For IrZn₂, the forbidden gap is zero.

Ir₃Th is a metal (E_g = 0 eV).

The forbidden gap of IrI₃ is 1.49 eV.

For Ir₃Th₇, the forbidden gap is zero.

CeIrSi₃ is a metallic conductor, and has no forbidden gap.

Mo₇Ir₃ is metallic, so its forbidden gap is 0 eV.